| Crystal | Band gap (eV) |
|---|---|
| CdAlInS4 | 3.2 |
| InAs0.66P0.34 | 0.7 |
| Gd2InSbO7 | 2.9 |
| InNi3 | 0 |
| Na2In2SiS6 | 3.27 |
| In(OH)3 | 5.15 |
| Ba3In2Ag2Se2O5 | 1.44 |
| InN | 0.7 |
| HgIn2S4 | 2.0 |
| InPt3 | 0 |